| Compound | Eg (eV) |
|---|---|
| barium borate | 6.2 |
| niobium(IV) oxide (NbO2) | 0.88 |
| Rb1.56Ni0.78Ti7.22O16 | 2.45 |
| Bi2Fe4O9 | 2.1 |
| hafnium(IV) oxide (HfO2) | 5.8 |
| lead germanate | 3.2 |
| Sn0.97Ni0.03O2 | 3.76 |
| bismuth stannate | 2.75 |
| Dy2O2Bi | 0 |
| LaMg0.6667Ta0.3333O3 | 4.6 |